Table 3. Gap of some solids
Material	E_g (eV)
Sr0.93La0.07TiO3	3.15
Sr₃Ti₂O₅F₄	3.51
PRuTi	0
Sr₂TiO₄	3.52